copper(II) niobate
Gap: 1.9 eV

vanadium(V) oxide
Gap: 2.24 eV

barium nickel tungstate
Gap: 3.2 eV

NdZnAsO
Gap: 1.9 eV

lanthanum rhodium oxide
Gap: 1.6 eV

Sr2Cu(ClO)2
Gap: 2.0 eV